Experimental results

composition, source, value [K]
"FeSe (P63/mmc, powder): Onset temperature, on heating, of the endothermic peritectoid change of tetragonal (P4/nmm) FeSe into hexagonal NiAs-type (P63/mmc) Fe0.96Se plus a trace of iron; the tetragonal phase is the stable one below it", measured, 733
"Zn(CrS2)2 (Fd-3m, powder): Neel temperature of ZnCr2S4, below which the paramagnet orders as a helical antiferromagnet of ferromagnetic (001) Cr planes", measured, 15
"Cr2CuS4 (Fd-3m, polycrystal): Antiferromagnetic Néel temperature with 90% of the Cu replaced by Zn, Cu0.1Zn0.9Cr2S4 (CuCr2S4 without Zn is ferromagnetic)", measured, 25
"Fe3GeTe2 (P63/mmc, powder): Ferromagnetic Curie temperature of Fe2.69GeTe2, with 0.31 vacancies per formula unit on the 11-fold Fe(2) site", measured, 140
"Mn(BiTe2)2 (R-3m, film, 7 layers): Néel temperature of a seven-septuple-layer MnBi2Te4 flake, ferromagnetic layers coupled antiferromagnetically (25 K in the bulk)", measured, 24
"PtSe2 (P-3m1, nanostructure, 6 layers): Néel temperature (antiferromagnetic order, inferred from magnetoresistance hysteresis) of six-layer PtSe2 with about 5.5% of its Pt replaced by Fe, gated at +70 V to 7.2e13 holes per cm2", measured, 55
"CrTe2 (P-3m1, film, 7 layers): Approximate Curie temperature of ferromagnetic order, with an out-of-plane easy axis, in a seven-layer CrTe2 film", measured, 300
"Al2CuO4 (Fd-3m, powder): Spin-glass transition temperature (zero-frequency limit of the ac susceptibility peak) with 60% of the Al in CuAl2O4 replaced by Ga, up from 1.82 K with none", measured, 2.46
"VO2 (P42/mnm): Temperature of the structural transition from rutile to the metal-metal dimerised monoclinic M1 phase, with 17% of V replaced by Mo (about 340 K in undoped VO2)", measured, 168
"Cr (Im-3m, polycrystal): Néel temperature (commensurate antiferromagnetic order) of bcc Cr with 14.2 at.% Fe, down from 311 K in pure Cr", measured, 65
"LiNiO2 (R-3m, powder): Curie-Weiss temperature (positive = net ferromagnetic coupling) of layered LiNiO2 with imperfect Li/Ni order, 2.6% Ni on Li sites (antisite swaps together with some Ni excess); it is higher than the 26.7 K of fully layer-ordered LiNiO2 in the same study", measured, 74.6
Cs2AgBiBr6 (Fm-3m): Temperature of the structural transition from cubic (Fm-3m) to octahedrally tilted tetragonal (I4/m) order in Cs2AgBiBr6 with 2% of the Cs replaced by K; slightly below the 122.4 K of the unsubstituted crystal in the same study, measured, 122.1
"V2O3 (R-3c, film, 70 nm, (012) face): Approximate temperature below which the paramagnetic (corundum) to antiferromagnetic (monoclinic) transition is complete in a 70 nm (012) V2O3 film on sapphire; lower than the roughly 155 K of a 300 nm film", measured, 120
"MnSiN2 (Pna21): Néel temperature of MnSiN2, below which the Mn spins order antiferromagnetically, as measured by Esmaeilzadeh and co-workers in 2006", measured, 442
"CsBr (Pm-3m): Melting temperature of CsBr at a pressure of 38 GPa, up from 909 K at ambient pressure. The pressure was reached by shock compression, not statically: this is the temperature of the just-melted shocked state, taken to lie on the equilibrium melting curve (not that of the superheated solid)", measured, 4150
NaFeO2 (R-3m): temperature below which the incommensurate antiferromagnetic order gives way to the commensurate collinear antiferromagnetic ground state, measured, 4.8